Table 4. Band gap of some solids
Material	E_g (eV)
yttrium iridate	0.4
sodium metavanadate	3.1
CH4N2O	6.18
STO	3.2
Sr2CaWO6	3.6
LiNb0.3Ta0.7O3	4.09
Ba3LaNb3O12	4.07
cadmium osmate (Cd2Os2O7)	0.08
Ba1.25Sr0.75ZnWO6	3.34
tantalum pentoxide (Ta2O5)	4.0